With a bandgap of around 5.2 eV, CsSc(SeO₃)₂ is an insulator.

Cs₂SnCl₆ possesses a bandgap of approximately 3.9 eV.

Cs₃ZnI₅ possesses a bandgap of 4.33 eV.

The accepted value for the bandgap of CsPb2Cl0.93Br4.07 is 3.88 eV.